formula, source, value [meV/kbar]
"InN (P63mc): Slope of the band gap (absorption edge) with hydrostatic pressure, dEg/dP (positive: the gap widens on compression)", measured, 3
AlSb (F-43m): Hydrostatic pressure coefficient dEg/dP of the fundamental (indirect) band gap of AlSb; negative means the gap narrows under compression, measured, -4.2
"CdTe (F-43m, zincblende, 14 K): linear coefficient of direct excitonic gap, from second-order fit", measured, 7.85
"HfSe2 (P-3m1, 295 K): Linear hydrostatic pressure coefficient dE/dP of the room-temperature optical absorption edge of bulk 1T-HfSe2 (edge from squared absorption extrapolated to zero, which the authors assign to the direct transition at Gamma, not the indirect gap); negative means the edge falls with pressure", measured, -7.89
"WS2 (P63/mmc, 2H, 300 K): A transition, direct at K", measured, 2.6
"SnS (Pnma, 295 K): Pressure coefficient dE/dP of the direct gap of SnS (1.296 eV) for light polarized along the authors' in-plane b axis, under pressure up to 40 kbar rather than biaxial strain; negative means compression narrows the gap", measured, -7.3
ZnS (F-43m): Hydrostatic pressure coefficient dEg/dP of the direct (Gamma to Gamma) band gap of zinc-blende ZnS; positive means the gap widens under pressure, measured, 5.8
"Bi2S3 (Pnma, 290 K): Hydrostatic pressure coefficient dE/dP of the second direct optical transition E2 of Bi2S3 (about 1.39 eV at 4.46 kbar, above the band gap; assigned to third valence band to conduction band at Gamma), from about 3 to 18 kbar at 290 K; negative means the energy falls under compression", measured, -7.1